It takes 2.52 eV to lift an electron across the forbidden gap of Cs3Bi1.6Sb0.4Br9.

Cs₂Ag₂SnS₄ is known to have a forbidden gap of about 2.72 eV.